The bandgap is 3.09 eV in K2BaSnS4, against 0.59 eV in Ge0.914Sn0.086. For Li4CdSn2S7, the bandgap is around 2.59 eV. The bandgap of U3Ni3Sn4 is 0 eV, as it is metallic.